Another example is BiCoO3, with a bandgap of about 1.7 eV.

CaBi2Nb2O9 exhibits a bandgap of 3.46 eV.

Bi2CrO6 has a 2.05 eV bandgap.

Bi3Re3O11 is a metallic conductor, and has no bandgap.